Table 2. Forbidden gap of some solids
Material	Eg (eV)
SbTeI	1.28
Cs2NaScI6	3.1
CuScO2	3.5
ZnSc2Se4	1.35
KSc(SeO3)2	5.4
ScP	1.1